Laboratory data

By experiment, one obtains for SmGa1.01Si0.99 (I41/amd, 120 K) a unit cell of a = 4.141 Å.